Researchers measured PrSiRu (P4/nmm, by neutron diffraction, for Pr) and found that its ordered moment is 2.67 μB.
When YMn6Sn6 (P6/mmm, roughly, at 2 K, by neutron diffraction, for Mn) is measured, the ordered moment is 2.15 μB.
Researchers measured ZnFe2O4 (Fd-3m, for Fe, 6 K) and found that its ordered moment is 3 μB.
Researchers measured Fe(OH)2 (P-3m1, powder, for Fe, 10 K) and found that its ordered moment is 3.5 μB.
Researchers measured EuMn7O12 (C2/m, powder, monoclinic quadruple perovskite I2/m, for Mn, 1.5 K) and found that its ordered moment is 3.24 μB.
When Sr2HoRuO6 (P21/c, at 10 K, by neutron diffraction, for Ho) is measured, the ordered moment is 6.66 μB.
Researchers measured PrMnSi (Pmmn, powder, for Mn, 2 K) and found that its ordered moment is 2.86 μB.
Researchers measured TaFe(PbO3)2 (R3m, for Fe, 10 K) and found that its ordered moment is 3.08 μB.
Researchers measured ErNiAl (P-62m, for Er) and found that its ordered moment is 6.8 μB.
When CeMn2Ge1.6Si0.4 (I4/mmm, ThCr2Si2-type tetragonal, for Mn, 4 K) is measured, the ordered moment is 2.95 μB.
When NaMn(GeO3)2 (C2/c, powder, for Mn, 3 K) is measured, the ordered moment is 1.92 μB.
Researchers measured Y2Fe17 (R-3m, powder, for Fe, 10 K) and found that its ordered moment is 2.23 μB.